Some typical values of the gap are 1.97 eV for Cu2WO4, 1.04 eV for Cu2Te, 2.3 eV for BaCu2S2, 1.26 eV for Cu2GeS1.2Se1.8, 0.88 eV for Li3CuO3 and 0 eV for Au3Cu.